The valence and conduction bands of Ce2O3 are separated by 2.4 eV.

Another example is Ca12Al14O33, with a band gap of 7.0 eV.

What is the band gap of Li0.031Ni0.969O? It is approximately 3.84 eV.

Eg(BiYWO6) = 2.71 eV.